Table 3. Band gap of some solids
Material	Eg (eV)
CaIrO3	0.34
Ca2Nb2O7	4.3
CaMgSi	0.26
CaBi2Nb2O9	3.46
Ca3Mn2O7	1.29
Ca2FeClO3	2.19
Ca3B6Rh8	0
CaIrSi3	0
CaSe	3.85
CaRh2	0